Nb3Sn (Pm-3n, polycrystal): Solubility of Si in A15 Nb3Sn in equilibrium with alpha-Nb5Si3 at 1200 C, as a share of all atoms (Si replaces Sn; the phase holds 77.1 at.% Nb and 16.8 at.% Sn) by measurement -> value 6.1 at.%
NiBi (P63/mmc, polycrystal, 573 K): Pb content (at.% of all atoms, ±0.2) of the NiBi phase in equilibrium with solid Ni and Pb-rich liquid at 300 °C; a second alloy gave 1.37. The authors read such small EDS amounts as no real solubility of Pb by measurement -> value 1.79 at.%
Ti3Al (P63/mmc, polycrystal, 1173 K): Solubility limit of W in Al-rich Ti3Al (35 at.% Al) at 900 °C, in equilibrium with bcc (βTi,W) and TiAl (0.5 ± 0.5 at.% W, of low accuracy because the microstructure was fine) by measurement -> value 0.5 at.%
Si2Mo (I4/mmm): Solid solubility limit of Cr in annealed tetragonal (C11b) MoSi2, approximate, along the MoSi2-CrSi2 section, where the second phase is hexagonal (C40) CrSi2 by measurement -> value 3 at.%
MnBi (P63/mmc): Upper limit on the equilibrium solubility of Sb in NiAs-type MnBi at 320 °C, in percent of all atoms (the solubility is less than this; more Sb gives a distinct ternary phase, single-phase from about 4 to 10.3 at.% Sb) by measurement -> value 1 at.%
YAl3 (P63/mmc, polycrystal, 773 K): Maximum solid solubility of Si in YAl3 at 773 K, as a percentage of all atoms (Si replaces Al, with Y staying near 25 at.%) by measurement -> value 4.9 at.%
Nb3B2 (P4/mbm): Solid solubility limit of Cr substituting for Nb in Nb3B2 at 1400 °C: the greatest Cr content of the (Nb,Cr)3B2 solid solution, in at.% Cr by measurement -> value 25 at.%
TaB (Cmcm, polycrystal): Approximate Hf content, substituting for Ta, by which CrB-type (Cmcm) TaB has given way to the high-temperature FeB-type (Pnma) monoboride in arc-melted alloys; in at.% of all atoms, boron included (the FeB-type dendrites span x = 0.12 to 0.20 in Ta1-xHfxB) by measurement -> value 7 at.%
AlNi (Pm-3m, polycrystal, 1423 K): Solid solubility limit of Re at 1423 K in Ni-deficient B2 NiAl (45.8 at.% Ni, 53.2 at.% Al) in equilibrium with Re2Al, in at.% of all atoms (stated error 0.2 at.%) by measurement -> value 1 at.%
CoSi (P213): Solubility limit of Ni substituting for Co in cubic B20 CoSi at 800 °C, as a share of all atoms (x = 0.44 in Co1-xNixSi); with more Ni, a miscibility gap to orthorhombic NiSi opens by measurement -> value 22 at.%
Al2Pt (Fm-3m): Solubility limit of Ti in Al2Pt at 1100 °C: the greatest Ti content of the phase in the Al–Ti–Pt isothermal section, about 13 at.% of all atoms (the site that Ti takes is not stated) by measurement -> value 13 at.%
VZn3 (Pm-3m, 723 K): Solid-solubility limit of Al in VZn3 at 450 °C: the greatest Al content of the VZn3 phase in equilibrated Al-V-Zn alloys, in atomic percent by measurement -> value 25.2 at.%